KZn2BO3Br2's energy gap is 5.93 eV.

B2LuOs is a metal, with no energy gap.

For KBe2BO3F2, the energy gap is about 8.43 eV.

Boron arsenide (BAs) is a semiconductor. Its energy gap is 1.82 eV.